It takes approximately 4.5 eV to lift an electron across the bandgap of BaZr0.8Sn0.2O3. Cu2ZnSnS0.92Se3.08 possesses a bandgap of 1.19 eV. NaSnAs is a semiconductor with a bandgap of about 0.65 eV. Cs2HgSn3S8 is a semiconductor. Its bandgap is about 2.72 eV.